CaRh2
Band gap: 0 eV

Ca5In2Sb6
Band gap: 0.64 eV

CaTa4O11
Band gap: 4.4 eV

CaAuIn2
Band gap: 0 eV